LiZnP's band gap is around 2.04 eV.

For Cd0.877Zn0.123Te, $E_g$ = 1.58 eV.

For Cu1.97Zn0.98Ge0.09Si0.93Se4, $E_g$ = 2.04 eV.

For MnZnTe₂, the band gap is 2.0 eV.